The band gap of BaIn2O4 is 2.8 eV.

CsTaWO6's band gap is 3.5 eV.